Ti0.875V0.125O2's bandgap is 2.59 eV.

With a bandgap of around 3.68 eV, Lu0.5Ho0.5VO4 is a wide-gap material.

V3Sb has a bandgap of 0 eV. It is a metal.

OV3Zr3 has a bandgap of 0 eV. It is a metal.

BiMnVO5's bandgap is 1.8 eV.

For EuV2BiO8, $E_g$ = 2.64 eV.

With a bandgap of about 3.7 eV, Cs2LiVO4 is a wide-gap material.

VN0.80 is metallic, so its bandgap is 0 eV.

V6O13 is a narrow-gap material. Its bandgap is approximately 0.12 eV.

For CuV2S4, the bandgap is zero.